Measured properties

- USb (Fm-3m): Pressure at which USb transforms on compression from rocksalt (B1, Fm-3m) to the CsCl type (B2, Pm-3m), with considerable hysteresis on release; positive means rocksalt is the stable phase at ambient pressure: value (measured) 9 GPa
- Cs3Sb2Br9 (P-3m1, powder, trigonal to monoclinic): first-order trigonal P-3m1 to monoclinic P21/n: value (measured) 8 GPa
- ZrO2 (P42/nmc, powder, 295 K): Zero-pressure bulk modulus B0 = -V dP/dV of tetragonal zirconia with 3 mol% Y2O3, from a third-order Birch-Murnaghan fit of volume against hydrostatic pressure (with B' = 6.4): value (measured) 170 GPa
- SnSe2 (P-3m1): Pressure above which two new Raman peaks appear beside the Eg and A1g modes (both of which stiffen on compression), marking the transition to a sqrt3 x sqrt3 x 1 superlattice at room temperature: value (measured) 17 GPa
- BaClF (P4/nmm, powder): Linear modulus of the c axis under hydrostatic pressure (not uniaxial stress), -dP/dln(c) at zero pressure and room temperature; positive means that c shrinks under pressure: value (measured) 139 GPa
- OsB2 (Pmmn): Resistance of the cell volume to applied pressure, as the bulk modulus -V dP/dV (positive: the volume shrinks under pressure), from in situ high-pressure X-ray diffraction of orthorhombic OsB2; lower end of the 365-395 GPa range reported for one experiment: value (measured) 365 GPa
- Li3P (P63/mmc, powder): Pressure above which hexagonal Li3P (P63/mmc) transforms reversibly to the denser cubic Fm-3m phase, on increasing all-round compression (not biaxial strain) at room temperature: value (measured) 6 GPa
- Sr3Ir2O7 (Ccce, low-pressure phase, 10 K): structural transition concurrent with loss of the one-magnon peak: value (measured) 14.4 GPa
- Os (P63/mmc, powder, 300 K): Volume compression under hydrostatic pressure, as the zero-pressure isothermal bulk modulus K0 = -V dP/dV of a third-order Birch-Murnaghan fit to cell volumes from 0 to 75 GPa at 300 K (K0' = 3.97, V0 = 27.949 A3 per cell); positive means the volume shrinks with pressure: value (measured) 410.9 GPa
- BaSnO3 (Pm-3m, powder, 295 K): Zero-pressure bulk modulus B0 = -V dP/dV of cubic BaSnO3, from the fall of its cell volume under hydrostatic pressure up to about 49 GPa at room temperature (third-order Birch-Murnaghan fit with B0' = 5.4 and V0 = 69.62 A^3): value (measured) 176 GPa
- CePt3Si (P4mm, powder, tetragonal, non-centrosymmetric): suppression of antiferromagnetic order (AFM to paramagnetic), complete above this pressure: value (measured) 0.7 GPa
- Sb (Im-3m): Pressure at which the Sb-Bi alloy with 50 at.% of the Sb replaced by Bi (BiSb) transforms on compression from its tetragonal high-pressure phase to the cubic high-pressure phase: value (measured) 20.3 GPa
- TiO2 (C2/m, nanostructure): Approximate pressure at which all Raman modes of TiO2(B) nanoribbons vanish on room-temperature compression, as the crystal turns amorphous: value (measured) 16 GPa
- BaClF (P4/nmm, powder, along a, 295 K): Zero-pressure linear modulus of the a axis, Ba = -dP/dln(a) (positive: a shrinks under pressure), from a Murnaghan-type fit of a against pressure up to about 21 GPa at room temperature; uncertainty 12 GPa: value (measured) 132 GPa
- GaSb (F-43m): Third-order elastic constant C111 of GaSb: change of the stiffness C11 per unit Lagrangian strain along the same cube axis (tensile positive; negative means tension softens it). It is one of the cubic terms of the strain energy under a [110] uniaxial stress, not the whole [110] response. Uncertainty 6 GPa: value (measured) -475 GPa
- Sb2O3 (Pccn, powder, orthorhombic beta (valentinite), 300 K): beta to distorted orthorhombic beta (isostructural), on compression: value (measured) 7.5 GPa